UAu₂Si₂ has a gap of 0 eV. It is a metal. EuAuSb has a gap of 0 eV. It is a metal. Au0.5Pt0.5 is a metallic conductor, and has no gap. Gold (Au) has no gap: it is a metal. For Ti₃Au, the gap is zero. For CaAuIn₂, the gap is zero. PrAu₂Si₂ is a metallic conductor, and has no gap. For Ag₃AuTe₂, Eg = 0.58 eV. Rb₂Au₂I₆ possesses a gap of 1.11 eV. How wide is the gap in NaAu(IO₃)₄? It's 2.6 eV.